Forbidden gap
- GaAs0.5Sb0.5: 0.81 eV
- Ba4In8Sb16: 0.1 eV
- Cs3Sb0.48Bi1.52Cl9: 2.88 eV
- ZnSb2O6: 3.38 eV
- Bi0.3Sb1.7Te3: 0.2 eV
- CuScO2: 3.5 eV